CeO2
Gap: 3.2 eV

ZrO2
Gap: 5.8 eV

KBiO3
Gap: 2.04 eV

Bi2Ti4O11
Gap: 3.24 eV

LiLu(MoO4)2
Gap: 3.58 eV

Ti4Co2O
Gap: 0 eV

Y4S3(Si2O7)
Gap: 3.6 eV

NiWO4
Gap: 2.97 eV

Ca3Fe2Cl2O5
Gap: 2.08 eV

Gd4O4Se3
Gap: 1.46 eV